Experimental results

formula, source, unit cell
U2TeN2 (I4/mmm), measured, c = 12.561 Å
"BaMo6S8 (P-1, 173 K)", measured, 19.52 Å³ per atom
La0.9Y0.1TaO4 (P21/c), measured, "a = 7.63 Å, b = 5.557 Å, c = 7.797 Å"
BaVAs2O8 (P21/c), measured, 13.99 Å³ per atom
Sr2HoRuO6 (P21/c), measured, 13.62 Å³ per atom
"YMnO3 (Pnma, film, 64 nm, (010) face)", measured, "a = 5.757 Å, b = 7.393 Å, c = 5.26 Å"
"H7C2SNO3 (P21/c, 296 K)", measured, 8.68 Å³ per atom
"GeO2 (P3121, 298 K)", measured, "a = 4.989 Å, c = 5.653 Å, 13.54 Å³ per atom"
RbLiH12Se3N4 (C2/c), measured, 13.34 Å³ per atom
"C10H5F3N4S (P-1, 293 K)", measured, 11.54 Å³ per atom
Y2MgCu2 (P4/mbm), measured, "a = 7.627 Å, c = 3.741 Å, 21.76 Å³ per atom"
Ca2H2S2O9 (C2), measured, 11.73 Å³ per atom
"NdOBr (P4/nmm, powder)", measured, a = 4.024 Å
"Ho2Si2O7 (Pna21, orthorhombic E-type, Pna21 setting, 300 K)", measured, "a = 13.677 Å, b = 5.024 Å, c = 8.16 Å"
"LiMgAs (F-43m, powder, cubic MgAgAs type (C1b, half-Heusler), 300 K)", measured, a = 6.176 Å
"C9H9FN2O (P-1, 296 K)", measured, 9.83 Å³ per atom
"EuIn2As2 (P63/mmc, 90 K)", measured, "a = 4.207 Å, c = 17.889 Å, 27.42 Å³ per atom"
SrPdCd2 (Cmcm), measured, c = 8.102 Å
CuSeO3 (P-1), measured, 13.20 Å³ per atom
CeGa4Os (Pmma), measured, "a = 9.639 Å, b = 8.801 Å, c = 7.67 Å, 18.07 Å³ per atom"
"Cs2AgBiBr6 (Fm-3m, powder, cubic double perovskite, 300 K)", measured, a = 11.278 Å
"Li2C3O7NH9S (P-1, 296 K)", measured, 9.17 Å³ per atom
IrGa2.68Zn0.32 (P42/mnm), measured, "a = 6.522 Å, c = 6.554 Å"
"HfFeGe (P-62m, powder)", measured, c = 3.733 Å
VCo3 (P63/mmc), measured, "a = 5.032 Å, c = 12.27 Å"
CsLiP2O6 (Fdd2), measured, "a = 19.027 Å, b = 19.44 Å, c = 13.222 Å, 15.28 Å³ per atom"
"AgNiO2 (P6322, powder, 2H delafossite, charge-ordered tripled cell, 2 K)", measured, "a = 5.081 Å, c = 12.247 Å"
"Yb3Sc2Ga3O12 (Ia-3d, powder, cubic garnet, 300 K)", measured, a = 12.391 Å
AlBPbO4 (Pnma), measured, "a = 6.921 Å, b = 5.713 Å, c = 8.021 Å, 11.33 Å³ per atom"
FeV2S4 (C2/m), measured, b = 3.297 Å
Nb3Au (Pm-3n), measured, a = 5.203 Å
Fe0.79Cr0.21Sb2 (Pnnm), measured, "a = 5.883 Å, b = 6.607 Å, c = 3.2 Å"